| Material | Bandgap (eV) |
|---|---|
| Rb₂MnP₂Se₆ | 2.41 |
| Rb₄CuSb₂Cl₁₂ | 0.9 |
| rubidium fluoride | 10.3 |
| RbTiPO₅ | 3.35 |
| rubidium germanium trichloride | 3.9 |
| rubidium iodide (RbI) | 6.1 |
| RbSnAsS₅ | 2.07 |
| Rb₃Cu₈Se₆ | 0 |
| Rb₃Na(MoO₄)₂ | 4.84 |
| Rb₂Gd₄Cu₄S₉ | 1.94 |